| composition | unit cell, measured |
|---|---|
| InCu2 (P63/mmc, powder) | a = 4.294 Å, c = 5.233 Å |